What is the band gap of SrTa₂O₆ (orthorhombic)? It is about 4.4 eV. For CsTaWO₆, the band gap is about 3.5 eV. It takes about 4.61 eV to lift an electron across the band gap of gallium orthotantalate. Ta₇Fe₃B₈ is a metallic conductor, and has no band gap. Hg₃TaF₆ has no band gap: it is a metal. The band gap of Ta₃Rh is 0 eV, as it is metallic. K₃Ta₃Si₂O₁₃ exhibits a band gap of around 4.1 eV. Sr₂TaInO₆ possesses a band gap of 3.84 eV. CuTaO₃'s band gap is 2.23 eV. For barium yttrium tantalate, the band gap is 4.6 eV.